For LiGaGe2Se6, Eg = 2.64 eV. Bi2GaNbO7's band gap is 2.75 eV. For Na2Ga2SnS6, Eg = 2.29 eV. Mo2GaC has a band gap of 0 eV. It is a metal. How wide is the band gap in CuAlGaO4? It's about 1.87 eV. Zn3Ga2Te6 (Eg = 1.53 eV) is a semiconductor. Iron monosulfide is a narrow-gap material with a band gap of 0.1 eV. FeGa2.466Al0.534 (Eg = 0.35 eV) is a narrow-gap material. SrCsFe4As4 is a metal, with no band gap. La(FeP)2 is metallic, so its band gap is 0 eV.